As measured, C8H6S2 (P21/c, 133 K) is found to have a unit cell of a = 7.734 Å, b = 5.729 Å, c = 8.933 Å.
CrF5 (Pbcm) was studied experimentally, and its unit cell equals a = 7.829 Å, b = 7.534 Å, c = 5.518 Å.
Zn7Sb2O12 (Cmme, 293 K) was studied experimentally, and its unit cell equals a = 12.106 Å, b = 18.567 Å, c = 8.521 Å, 11.40 Å³ per atom.
PuB (Fm-3m) was studied experimentally, and its unit cell equals a = 4.92 Å, 14.89 Å³ per atom.
C10H22N2CuO5 (P1, 150 K) was studied experimentally, and its unit cell equals a = 7.363 Å, b = 9.636 Å, c = 11.377 Å.
La0.95Eu0.05AlO3 (R-3c) was studied experimentally, and its unit cell equals a = 5.359 Å.
As measured, CuAgO2 (P21/c) is found to have a unit cell of 11.88 Å³ per atom.
Cd2Sb2O7 (Fd-3m, powder) was studied experimentally, and its unit cell equals a = 10.257 Å.